Measured properties

compound & method & shear modulus [GPa] \\
\hline
Cd (P63/mmc) & experiment & 23.6 \\
Si3N3.71O0.22 (Fd-3m) & experiment & 247.5 \\
Ge3N4 (Fd-3m) & experiment & 188 \\
Ta (Im-3m, polycrystal) & experiment & 68.8 \\
Nd2Zr2O7 (Fd-3m, powder) & experiment & 86 \\
Mo (Im-3m) & experiment & 125.1 \\
Re (P63/mmc) & experiment & 178 \\
Ga2O3 (C2/m) & experiment & 79.9 \\
W (Im-3m, bcc alpha-W) & experiment & 152.5 \\
Cr2O3 (R-3c) & experiment & 129 \\
KMgF3 (Pm-3m, 298 K) & experiment & 48.9 \\
V15Ni (Im-3m) & experiment & 50.8 \\
ZrC (Fm-3m) & experiment & 162 \\
MgSiO3 (R-3) & experiment & 130 \\
Hf (P63/mmc, 298 K) & experiment & 54.7 \\
ZrB2 (P6/mmm, 300 K) & experiment & 231.7 \\
Mg3Sb1.99Te0.01 (P-3m1) & experiment & 16 \\